| Compound | Band-gap energy (eV) |
|---|---|
| Sr2InO3CuS | 2.29 |
| CuIn2Se3.5 | 1.22 |
| Cu2BaSnSe4 | 1.72 |
| Cs3Cu2I5 | 3.8 |